Zinc nitride fluoride exhibits a gap of approximately 2.8 eV.

What is the gap of lanthanum trifluoride? It is 9.7 eV.

Consider CH₆BF₄N₃, which has a gap of about 6.42 eV.

Take the gap of LaS0.813Se0.187F to be 2.53 eV.

Nickel fluoride (NiF₂) possesses a gap of 9.0 eV.

Eg(zinc difluoride) = 7.0 eV.

For gallium(III) fluoride (GaF₃), Eg = 9.8 eV.

With a gap of 2.11 eV, EuAgSeF is a semiconductor.

Potassium fluoride is known to have a gap of 10.8 eV.

What is the gap of K₂SbF₂Cl₃? It is 4.01 eV.